Another example is NaTePO₅, with a gap of about 3.83 eV. OsP₄ is a narrow-gap material whose gap is 0.4 eV. CoP₃ has a gap of 0.43 eV. Mg₃Pb₃TeP₂O₁₄ ($E_g$ = 4.96 eV) is a wide-gap material.